Measured properties

- KTiAsO5 (Pna21): unit cell (measured) a = 13.138 Å, b = 6.582 Å, c = 10.787 Å, 14.57 Å³ per atom